The band gap is 2.47 eV for CsPbBr2.1Cl0.9, 3.5 eV for Hg2Cl2, 2.72 eV for CsPbBr1.5Cl1.5, 3.1 eV for CsHgNCl2O3, 7.0 eV for LaCl3, 2.88 eV for Cs3Sb0.48Bi1.52Cl9, 2.85 eV for Cs3Sb1.7Bi0.3Cl9, 3.0 eV for Cs2In2Cl6, 5.2 eV for PbClF and 1.52 eV for Te3Cl2.